Measured properties

- SnO2 (P42/mnm, 300 to 1300 K): Volume thermal expansion coefficient of the cubic high-pressure phase of SnO2 (Pa-3, the modified fluorite form, not ideal Fm-3m fluorite), at 25 GPa and up to 1300 K, from P-V-T data; uncertainty ±0.7e-5 1/K. It is the cubic phase's own value under pressure, not a difference from rutile: value (lab-measured) 1.7 1e-5 1/K
- ZnO (P63mc, powder, 298 K): Volume thermal expansion coefficient of ZnO after the change from wurtzite to rocksalt (Fm-3m), at 298 K and ambient pressure. This is the rocksalt phase's own value, not a difference (positive = expands on heating); it is about three times that of wurtzite: value (lab-measured) 4.77 1e-5 1/K